| Crystal | Energy gap (eV) |
|---|---|
| La3Sb4Au3 | 0.15 |
| Sr(ZnSb)2 | 0.27 |
| La4FeSb2S10 | 1.0 |
| GaAs0.25Sb0.75 | 0.68 |
| SbF3 | 4.3 |
| Sb2S3 | 1.7 |
| IrSb2 | 0.98 |
| Al0.4Ga0.6Sb | 1.16 |
| SbI3 | 2.3 |
| Mg3Sb1.5Bi0.5 | 0.28 |